Bismuth telluride (Bi2Te3)'s forbidden gap is 0.15 eV. The accepted value for the forbidden gap of Cs2ZnGe3Te8 is about 1.07 eV. ThTeO's forbidden gap is approximately 1.45 eV. The forbidden gap in SnSe0.7Te0.3 amounts to 0.64 eV. Cobalt ditelluride is a metal, with no forbidden gap. AuIn5Te8 is a semiconductor. Its forbidden gap is around 0.77 eV.